Laboratory data

- MoO3 (Pnma, powder, orthorhombic, UV-vis diffuse reflectance): band gap (experimental) 3.03 eV
- GaCuO2 (Pna21, film, optical absorption edge): band gap (experimental) 1.46 eV